Cr2GaC has a band gap of 0 eV. It is a metal. C4H19Cs19Hg7N4Se19 is a semiconductor whose band gap is 2.1 eV.